Forbidden gap
- U3Cu3Sn4: 0 eV
- CuTaN2: 1.5 eV
- NbCu3Se4: 2.14 eV
- Cs4CuSb2Cl12: 1.0 eV